Consider Ga0.877In0.123As0.112Sb0.888, which has a band gap of 0.58 eV.

InTl is metallic, so its band gap is 0 eV.

SnIn4S8 has a wider band gap (2.0 eV) than ZnIn2Te4 (1.4 eV).